Band-gap energy
- Ag₅SbS₄: 1.6 eV
- LaAuSb₂: 0 eV
- Ba₃SnSb₂Se₈: 0.97 eV
- Ga0.878In0.122As0.113Sb0.887: 0.58 eV